The valence and conduction bands of RbGaGeS4 are separated by about 3.26 eV. SnS0.34Se1.66 is a semiconductor with a band gap of 1.41 eV. Consider In4S5, which has a band gap of approximately 0.9 eV. The accepted value for the band gap of SnS0.4Se1.6 is about 1.41 eV. Cu2ZnGeS4 (orthorhombic)'s band gap is about 2.1 eV. With a band gap of 2.61 eV, CsYbZnS3 is a semiconductor. Another example is AsI3(S8)3, with a band gap of 2.31 eV. TlV6S8 is a metal, with no band gap. Another example is Na2Ga2SnS6, with a band gap of 2.29 eV. Take the band gap of CsGdZnS3 to be approximately 3.7 eV.